CaPtIn2 is a metal (Eg = 0 eV).

GaPt has a bandgap of 0 eV. It is a metal.

PtSn4 is a metallic conductor, and has no bandgap.

NbPtGe has a bandgap of 0 eV. It is a metal.